Some typical values of the gap are 2.01 eV for CsCdTmTe3, 0 eV for LaTe, 1.3 eV for MnTe, 3.7 eV for BaTeO3 (P21/m), 0.21 eV for Sn1.03Te and 0.86 eV for HgIn2Te4.